Band gap
- CsZnLaTe₃: 2.12 eV
- Cs₂O: 2.0 eV
- CsPb2Cl0.93Br4.07: 3.88 eV
- Cs₂Sn₂S₆: 2.44 eV
- CsPbBr2.4Cl0.6: 2.41 eV
- CsTi0.5W1.5O6: 3.5 eV